As measured, Rb1.54Cu0.77Ti7.23O16 (I4/m, diffuse reflectance) is found to have a band gap of 2.35 eV. As measured, Cu2V2O7 (C2/c, film, beta, monoclinic, UV-vis spectroscopy) is found to have a band gap of 2.12 eV. Bi2O3 (P-421c, nanostructure, optical absorption) was studied experimentally, and its band gap equals 2.27 eV. As measured, YCuTe2 (P-3m1, ceramic, low-temperature trigonal) is found to have a band gap of 0.6 eV. Fe2Mo3O8 (P63mc, polar hexagonal A2Mo3O8 (kamiokite type), optical transmittance) was studied experimentally, and its band gap equals 1.0 eV. As measured, WS2 (P63/mmc, monolayer, two-photon absorption) is found to have a band gap of 2.73 eV. As measured, Ga2AsP (F-43m, 300 K) is found to have a band gap of 2.0 eV. As measured, Ca(ZnSb)2 (P-3m1, polycrystal, thermal gap from the Seebeck maximum (Goldsmid-Sharp)) is found to have a band gap of 0.26 eV. As measured, Cs2SnI5.28Br0.72 (Fm-3m, diffuse reflectance) is found to have a band gap of 1.29 eV. AlAs0.08Sb0.92 (F-43m, film, Indirect X band-edge photoluminescence peak, 0 K) was studied experimentally, and its band gap equals 1.6 eV. As measured, NaF (Fm-3m) is found to have a band gap of 11.5 eV. As measured, Bi4I3BrO4 (P4/nmm, diffuse-reflectance absorption edge) is found to have a band gap of 1.76 eV. As measured, Bi2BrIO2 (P4/nmm, optical absorption edge) is found to have a band gap of 1.86 eV. KEuSiS4 (P21) was studied experimentally, and its band gap equals 1.72 eV. As measured, GeAs (C2/m, film, 42 nm, room-temperature photoluminescence, 295 K) is found to have a band gap of 0.77 eV. As measured, Mg0.55Zn0.45O (Fm-3m, optical transmission edge, 0 K) is found to have a band gap of 5.24 eV.